The band gap in CdGa4Sb4Te amounts to about 0.8 eV.

Take the band gap of manganese thiogallate (MnGa2S4) to be about 3.47 eV.